Values from experiment

composition, source, ordered moment [μB]
"NpN (Fm-3m, polycrystal, for Np)", experimental, 1.4
"La0.875Sr1.125MnO4 (I4/mmm, for Mn)", experimental, 2.4
"Mn3Ga (I4/mmm, powder, for Mn)", experimental, 2
"CoH4(ClO)2 (C2/m, for Co)", experimental, 3.3